[experimental] SiO2 (P3121): Photoelastic coefficient p31 of alpha-quartz: change of the inverse optical (electronic) permittivity along c per unit tensile strain along one basal-plane axis, other strains zero. Positive means tension lowers the permittivity. Biaxial (0001) strain acts on the c component through 2 p31: value = 0.29 dimensionless (per unit strain)